Values from experiment

Co2CuS4 (Fd-3m) | experimental | unit cell a = 9.46 Å, 15.1 Å³ per atom
C4H6S4 (P21/c, 293 K) | experimental | unit cell a = 3.99 Å, b = 11.75 Å, c = 8.15 Å